Experimental results

formula & method & unit cell \\
\hline
Na2Al2Si3H4O12 (Fdd2, 100 K) & experiment & a = 18.278 Å, b = 18.613 Å, c = 6.588 Å, 12.18 Å³ per atom \\
Ba3Sn0.98N0.62O0.064 (Pm-3m) & experiment & a = 5.529 Å \\
C9H9NO4 (Pna21, 120 K) & experiment & a = 13.548 Å, b = 5.024 Å, c = 12.939 Å \\
ThGe (Fm-3m) & experiment & a = 6.046 Å, 27.63 Å³ per atom \\
ZnP2H12C4O14 (P-1, 300 K) & experiment & 9.63 Å³ per atom \\
SrRu2O6 (P-31m, powder, 293 K) & experiment & a = 5.201 Å, c = 5.23 Å \\
VH18CS2N3O14 (P31m, 295 K) & experiment & a = 11.812 Å, c = 9.031 Å, 9.33 Å³ per atom \\
LiPr(WO4)2 (P-1, 300 K) & experiment & a = 7.103 Å, b = 7.356 Å, c = 7.479 Å \\
KBi2 (Fd-3m) & experiment & a = 9.523 Å \\
Gd3Co0.5Ni1.5 (C2/m) & experiment & a = 13.416 Å, b = 3.753 Å, c = 9.571 Å \\
BiOI (P4/nmm, powder) & experiment & a = 3.996 Å \\
Sr2CuO3 (Immm, powder, orthorhombic chain cuprate) & experiment & a = 12.72 Å, b = 3.904 Å, c = 3.496 Å \\
CsPrZnTe3 (Cmcm, 153 K) & experiment & a = 4.49 Å, b = 16.647 Å, c = 11.929 Å, 37.15 Å³ per atom \\
NbN (Fm-3m) & experiment & a = 4.379 Å \\
Sn0.942Ga0.039Te (Fm-3m) & experiment & a = 6.3 Å \\
ZnCoP2O7 (P21/c, 294 K) & experiment & 10.92 Å³ per atom \\
ThCo5 (P6/mmm) & experiment & a = 4.999 Å, c = 4.002 Å, 14.43 Å³ per atom \\
AgI (P63mc) & experiment & a = 4.58 Å, c = 7.51 Å, 34.11 Å³ per atom \\
Ge3N4 (P31c, powder) & experiment & a = 8.202 Å, c = 5.941 Å \\
Er2Si4N6C (P21/c, powder, monoclinic, pseudohexagonal cell, P21/c setting) & experiment & a = 5.918 Å, b = 9.888 Å, c = 11.857 Å \\
Sn4Au (Aea2, powder, orthorhombic Aba2) & experiment & a = 6.514 Å, b = 6.529 Å, c = 11.726 Å \\
K2NiHgH4C6N6O2 (C2/c) & experiment & 15.78 Å³ per atom \\
NiAl (Pm-3m) & experiment & a = 2.88 Å \\
EuPd1.87Au0.13Si2 (I4/mmm, 295 K) & experiment & a = 4.251 Å, c = 9.874 Å \\
CeSi1.5Ge0.5 (I41/amd) & experiment & a = 4.21 Å, c = 13.86 Å \\
RbLiF2 (C2/c) & experiment & a = 5.83 Å, b = 11.16 Å, c = 7.86 Å \\
La4Ni3O10 (Cmce) & experiment & a = 5.413 Å, b = 27.96 Å, c = 5.462 Å, 12.16 Å³ per atom \\
Rb(CO)2 (C2/m, powder, 295 K) & experiment & a = 10.791 Å, b = 6.849 Å, c = 4.452 Å \\
Sr2CoGe2O7 (P-421m, powder, 2.5 K) & experiment & a = 8.162 Å, c = 5.31 Å \\
LiMgSnPd (F-43m) & experiment & a = 6.42 Å, 16.54 Å³ per atom \\
Li4GeO4 (Cmcm, polycrystal) & experiment & c = 6.055 Å \\
Sr3UTe4O14 (C2/c, 193 K) & experiment & 17.24 Å³ per atom \\